{"formula": "In2O3 (R-3c, nanostructure): Position of the main powder X-ray diffraction peak of rhombohedral (corundum-type) In2O3 with a nominal 20 wt% Ce addition; it lies below the 31.02 degrees of the undoped powder, and a lower angle means a larger lattice spacing (Ce expands the lattice)", "source": "experimental", "value [degrees 2-theta]": 30.95}